Cd0.2995Hg0.7005Te (Eg = 0.23 eV) is a narrow-gap material.

SrCdSnS4 and CdTm2S4 have band gaps of 2.05 and 2.4 eV, respectively.

Zn0.1Cd0.9Te0.1S0.9 possesses a band gap of 2.16 eV.